Ga0.938In0.062As0.059Sb0.941 exhibits a bandgap of approximately 0.64 eV.

Sr₂InO₃CuSe is characterized by a bandgap of 1.88 eV.

CeCoIn₅ is a metal (Eg = 0 eV).

Take the bandgap of InSbSe₃ to be 1.1 eV.